formula, source, magnetic order
"SrFeO2 (P4/mmm, in a G-type pattern, at 10 K, by neutron diffraction, on a powder)", measured, antiferromagnetic
"MoO2 (P21/c, from the magnetic susceptibility, on a powder)", measured, none
"Nb3Br8 (R-3m, with a singlet ground state, by magnetic susceptibility, on an assembly of single crystals)", measured, none
TbAl2 (Fd-3m), measured, ferromagnetic
"Zr(FeGe)6 (P6/mmm, in an A-type pattern)", measured, antiferromagnetic
"Fe3Si (Fm-3m, DO3 ordered)", measured, ferromagnetic
"NdAlSi (I41md, tetragonal, noncentrosymmetric)", measured, ferrimagnetic
"NiF2 (P42/mnm, with canted moments, at low temperature)", measured, antiferromagnetic